Energy gap
- Ta2NiS5: 0.27 eV
- FeNiSb6: 0.16 eV
- NpIr2: 0 eV
- NpAl2: 0 eV
- KY(WO4)2: 4.3 eV
- Lu2NiMnO6: 1.56 eV
- Y4Ti(SeO)4: 0.32 eV
- BaO: 4.0 eV
- MnO2 (β): 0.26 eV
- KSc(SeO3)2: 5.4 eV